For Ba0.75Sr1.25ZnWO6, $E_g$ = 3.58 eV.

What is the band gap of SrY₂S₄? It is 3.1 eV.